For tritellurium dichloride, the energy gap is approximately 1.52 eV. For CsTe2O6, the energy gap is 1.36 eV. Cd0.9432Zn0.0568Te is a semiconductor with an energy gap of around 1.55 eV. For zinc telluride, Eg = 2.26 eV.